formula, source, unit cell
FeCoNiMn (Fm-3m), measured, a = 3.603 Å
"Mg0.19Zn0.76Ga0.05O (P63mc, doped, wurtzite, 300 K)", measured, "a = 3.267 Å, c = 5.233 Å"
TiCrP (P-62m), measured, "a = 6.4 Å, c = 3.29 Å, 12.96 Å³ per atom"
FeSeCl7 (P1), measured, 27.82 Å³ per atom
Cu0.75Ag0.2InTe2 (I-42d), measured, "a = 6.238 Å, c = 12.48 Å"
"GeBi4Te7 (P-3m1, powder, 300 K)", measured, "a = 4.353 Å, c = 23.939 Å"
CsCr5S8 (C2/m), measured, 18.73 Å³ per atom
Ba5P4 (Pnma), measured, "a = 8.33 Å, b = 16.503 Å, c = 8.405 Å, 32.10 Å³ per atom"